The band-gap energy is 2.16 eV for Sr2ZnCu2(SeO)2, 1.86 eV for ZnLa2Se4, 2.46 eV for K4GeSe4, 1.8 eV for EuSe, 2.63 eV for AgGaSiSe4, 1.95 eV for Na8Mn2(Ge2Se6)2, 3.81 eV for SrSe, 0.24 eV for Bi1.5Sb0.5Te1.7Se1.3, 2.67 eV for CdGa2S2Se2 and 1.59 eV for KCeSe4.